BaZr0.96Fe0.04O3 is characterized by a band gap of around 3.4 eV. PbTa2V2O11 is known to have a band gap of 2.24 eV.